BaCu₂S₂ is a semiconductor. Its band gap is around 2.3 eV. With a band gap of 3.61 eV, Li₂In₂SiS₆ is a wide-gap material. LaS0.513Se0.487F has a 2.35 eV band gap. The band gap in Sr₁₈Ge₉O₅S₃₁ amounts to approximately 3.61 eV.